Bandgap
- Eu2CuO4: 1.7 eV
- ZnEuGeS4: 2.26 eV
- europium(II) sulfide: 1.65 eV
- Eu(ZnAs)2: 1.12 eV
- europium(II,III) sulfide: 1.7 eV
- EuIr2: 0 eV
- HgEuGeSe4: 1.97 eV
- magnesium fluoride: 12.2 eV
- Cs2AgF4: 2.2 eV
- C16H22Cl6F2N2Sn: 4.24 eV